CaTl₃ is a metal, with no band gap.

The band gap of TlTaS₃ is approximately 0.78 eV.

Consider Tl₂Ge₂S₅, which has a band gap of 2.6 eV.

Tl₄GeSe₄ is a semiconductor whose band gap is approximately 1.6 eV.

Tl₂SnSe₃ is a semiconductor. Its band gap is 1.3 eV.

For Tl₃AsSe₃, the band gap is around 1.3 eV.